Band gap
- FeBe₂: 0 eV
- BiMnO₃: 0.9 eV
- Ba₂BiInSe₅: 1.4 eV
- NaBiMo1.5W0.5O8: 3.13 eV